InOOH
Bandgap: 3.7 eV

InGaS3
Bandgap: 2.73 eV

EuAuIn
Bandgap: 0 eV

AuIn
Bandgap: 0 eV

InSbMoO6
Bandgap: 2.9 eV

Eu3InP3
Bandgap: 0.5 eV